Take the bandgap of sodium iridate to be around 0.42 eV.

Sodium (Na) is a metal (Eg = 0 eV).

The accepted value for the bandgap of NaYbS₂ is 2.7 eV.

Sodium iodide is known to have a bandgap of around 5.9 eV.